| Compound | Bandgap (eV) |
|---|---|
| ZnS0.5Te0.5 | 2.36 |
| TlGaS2 | 2.45 |
| Cu2ZnSiS4 | 3.04 |
| KBiS2 (alloy) | 1.23 |